| Material | E_g (eV) |
|---|---|
| K2EuGeSe5 | 1.84 |
| EuCdGeSe4 | 2.25 |
| EuS | 1.65 |
| Lu2EuSe4 | 1.7 |
| Eu3In2P4 | 0.5 |
| EuGa2Te4 | 1.1 |